Band gap
- Sm(FeGe)2: 0 eV
- FeSi4P4: 1.18 eV